Band gap
- PbBiO2Cl: 2.55 eV
- arsenious oxide: 4.0 eV
- KZn2BO3Cl2: 6.39 eV
- Pb2Ru2O6.5: 0 eV
- LaBi2ClO4: 2.79 eV
- Bi3O4Cl: 2.8 eV